Some typical values of the band gap are 3.68 eV for Lu0.5Ho0.5VO4 and 2.07 eV for HoFeO₃.